Reported measurements

Experiment gives MoSi2 (P6222, powder) a unit cell of a = 4.602 Å, c = 6.57 Å.
Experiments find that Na3ScF6 (P21/c) has a unit cell of b = 5.803 Å.